E_g(Sr0.97La0.03TiO3) = 3.12 eV. Disodium hexatitanate (Na2Ti6O13) is a wide-gap material with a band gap of about 3.5 eV. What is the band gap of FeTi? It has none, as it is a metal. MgTi2(PO5)2 is characterized by a band gap of 3.37 eV. SrLa4Ti4O15's band gap is about 3.82 eV. Ca2.5Sr0.5Ti2O7 exhibits a band gap of around 3.9 eV.